Table 7. Gap of some solids
Material	$E_g$ (eV)
Al0.08In1.92Se3	1.8
BaAl2O4	5.8
Ca5Al2Sb6	0.5
NaAl11O17	6.0